| Crystal | Gap (eV) |
|---|---|
| Ca₂SnS₄ | 2.32 |
| NaInSnS₄ | 2.4 |
| CuSnCrS₄ | 0.9 |
| Cu2CdGeS2.4Se1.6 | 1.75 |